What is the forbidden gap of CeRh2As2? It has none, as it is a metal.

HfRh3 has a forbidden gap of 0 eV. It is a metal.

Dirhodium phosphide (Rh2P) is a metallic conductor, and has no forbidden gap.

What is the forbidden gap of rhodium monophosphide? It has none, as it is a metal.

Ytterbium rhodium silicide (YbRh2Si2) is a metal ($E_g$ = 0 eV).

LaRh5 is a metallic conductor, and has no forbidden gap.